Table 2. Band gap of some solids
Material	E_g (eV)
manganese disulfide	2.0
BaSnS2	2.4
MgMo6S8	0
SrCdSiS4	3.61
SnS1.4Se0.6	1.65
Cd4SiS6	2.75